Take the gap of ReSeS to be about 1.39 eV.

Ba3Zr2S7 is characterized by a gap of about 1.28 eV.